The accepted value for the bandgap of Eu(CdP)2 is around 1.23 eV.

The valence and conduction bands of CdEr2S4 are separated by 1.8 eV.

ErMo6S8 is a metal, with no bandgap.

What is the bandgap of ErB4Rh4? It has none, as it is a metal.

EuErCuS3 has a 1.93 eV bandgap.

Er2Ti2S2O5 possesses a bandgap of 1.94 eV.

The conduction band of LaErS3 lies about 1.6 eV above its valence band.

What is the bandgap of ErNi2B2C? It has none, as it is a metal.

NaEr(MoO4)2 exhibits a bandgap of approximately 3.69 eV.

MgDy2S4 is a semiconductor. Its bandgap is around 2.38 eV.